Table 4. Band gap of some solids
Material	Eg (eV)
Zn0.92Cd0.08Se	2.61
ZnSnP₁₄	1.6